The energy gap of Ba1.764H2.529I is around 3.1 eV. BaRh₂ has no energy gap: it is a metal. Ba₃SiO is a semiconductor whose energy gap is 0.62 eV. BaGe₇P₁₂ is a semiconductor. Its energy gap is 1.6 eV. BaS exhibits an energy gap of 3.8 eV. The energy gap of BaSbPt is 0 eV, as it is metallic. Ba0.42Sr0.58Si2 and BaAl₂S₄ have energy gaps of 1.17 and 4.1 eV, respectively. What is the energy gap of Ba₃GeS₅? It is 3.0 eV. The valence and conduction bands of BaCu₃GaS₄ are separated by about 2.2 eV.